TlI has a wider gap (2.8 eV) than Tl2Sn(AsS3)2 (1.68 eV).

The accepted value for the gap of Tl2S is approximately 1.2 eV.

Tl2In2SeS3's gap is about 2.19 eV.

The accepted value for the gap of TlBr is 2.68 eV.

Ti0.2Ta0.8S2 is a metal (E_g = 0 eV).